ZnHg₃S₂Cl₄ has a wider bandgap (2.65 eV) than In1.6Ga0.4HgSe4 (1.69 eV).

What is the bandgap of Hg₃Zr? It has none, as it is a metal.

Hg₃K has no bandgap: it is a metal.

Hg₄BiS₂Cl₅ (Eg = 2.52 eV) is a semiconductor.

HgSn is metallic, so its bandgap is 0 eV.

Eg(PbHg₃Ti₄O₁₂) = 2.12 eV.

For HgBi₂S₄, Eg = 1.41 eV.

What is the bandgap of HfZn₂? It has none, as it is a metal.

What is the bandgap of HfRe₂? It has none, as it is a metal.